For Rb2TeCl6, the band gap is 2.38 eV. CsCdCl3 is a wide-gap material whose band gap is 4.75 eV. The band gap of CsPbBr1.5Cl1.5 is 2.72 eV. Bi3O4Cl's band gap is 2.8 eV.